SnSe0.87S0.1I0.03 is a semiconductor. Its gap is 0.93 eV.

How wide is the gap in Sn₃Se₅S? It's about 1.41 eV.

Bi₂OS₂ and Ga₂Sn₂S₅ have gaps of 0.99 and 2.14 eV, respectively.

It takes approximately 3.49 eV to lift an electron across the gap of KB₃P₂S₁₀.

What is the gap of Sn₄Se₃S? It is 0.94 eV.